Values from experiment

[measured] LaNbO4 (C2/c, polycrystal): Solubility limit of Ca on the La site of LaNbO4, in mol% of La replaced: upper end of the 0.5 to 1.0 mol% range inferred from Ca enrichment at grain boundaries and impedance of sintered ceramics: value = 1 mol%
[measured] MgB2 (P6/mmm): Largest share of Mg that could be replaced by Cu in the MgB2 lattice, with CuB24 as the Cu source; up to this amount the lattice parameters contract slightly, in proportion to the Cu content: value = 3 mol%